Energy gap
- Lu0.5Tm0.5VO4: 3.66 eV
- Sc(IO₃)₃: 4.52 eV
- Bi₃TiNbO₉: 3.1 eV
- Sr₂MgMoO₆: 2.7 eV
- TbV₂BiO₈: 2.62 eV
- K₂Ti₆O₁₃: 3.5 eV